B₄LuRu₄ is a metallic conductor, and has no band gap. LuOs₃B₂ has no band gap: it is a metal. Lu0.5Pr0.5VO4 possesses a band gap of 3.21 eV. For LuB₂Ru₃, the band gap is zero.